For SbNbO4, $E_g$ = 3.1 eV. The accepted value for the band gap of LiNb0.11Ta0.89O3 is 4.01 eV. The band gap of NbC is 0 eV, as it is metallic. Nb3Ge has no band gap: it is a metal.